Reported measurements

## H10C6SN2O (Pna21, 293 K)
Experimental results
unit cell: a = 9.758 Å, b = 6.731 Å, c = 11.686 Å, 9.59 Å³ per atom

## Ba2CaWO6 (I4/m)
Experimental results
unit cell: a = 5.93 Å, c = 8.397 Å, 14.76 Å³ per atom

## CsPtF6 (R-3, powder)
Experimental results
unit cell: a = 7.86 Å

## V2Cu2O7 (C2/c, powder, 30 K)
Experimental results
unit cell: a = 7.725 Å, b = 8.001 Å, c = 10.125 Å

## H4C3SN2O3 (C2/c, 293 K)
Experimental results
unit cell: 10.16 Å³ per atom

## BPS4 (I222)
Experimental results
unit cell: a = 5.25 Å, b = 5.6 Å, c = 9.04 Å, 22.15 Å³ per atom

## AgAsPbS3 (P21/c)
Experimental results
unit cell: c = 7.271 Å

## PbGe4O9 (P321, powder)
Experimental results
unit cell: a = 11.41 Å, c = 4.75 Å